It takes approximately 4.42 eV to lift an electron across the band gap of Zn4B6O12Se.

For ZnAg, the band gap is zero.

ZnYb2S4 and ZnAl2S4 have band gaps of 2.5 and 3.42 eV, respectively.

The band gap of YbMnO3 (1.35 eV) is narrower than that of CsYbZnS3 (2.61 eV).